Measured properties

composition	value (measured) [uOhm cm]
Nb3Sn (Pm-3n, polycrystal): Residual resistivity just above the superconducting transition of Nb3Sn containing 0.9 at% Ga (on Sn sites), raised from 15 uOhm cm in Ga-free filaments made the same way; uncertainty about 20%	23
K(FeAs)2 (I4/mmm): Residual resistivity of KFe2As2 with Co on 5.0% of the Fe sites, up from 0.11 uOhm cm in the undoped crystal	17.1
NbGe2 (P6222, in the basal plane, 300 K): In-plane electrical resistivity (current along [10-10]) at 300 K of NbGe2 in the P6422 structure, the mirror image of P6222; an absolute value, not a difference between the two forms (residual resistivity 0.17 uOhm cm, resistance ratio 320)	54
Ag (Fm-3m, 4-layer polytype, nanostructure): Average resistivity of silver nanowires (20-80 nm diameter) in the hexagonal 4H polytype (four-layer stacking, not two-layer hcp), higher than the 11.9 uOhm cm of fcc silver nanowires measured in the same study	19.9